Bandgap
- FeSi2: 0.85 eV
- SiH0.8O0.1Cl0.1: 2.53 eV
- Ca6SiGeO2: 0.84 eV
- TbCo9Si4: 0 eV
- Mg2Si: 0.78 eV
- Fe2SiS4: 1.54 eV